Band gap
- La2Co2Se2O3: 1.4 eV
- LaFS0.11Se0.89: 2.23 eV
- KCuLa2S6: 2.4 eV
- LaNbO4: 4.35 eV